E_g(BaV₂SeO₈) = 2.13 eV.

Manganese metavanadate is characterized by a band gap of 1.31 eV.

Potassium vanadium antimonide (KV₃Sb₅) has a band gap of 0 eV. It is a metal.

Take the band gap of cerium orthovanadate (CeVO₄) to be approximately 1.8 eV.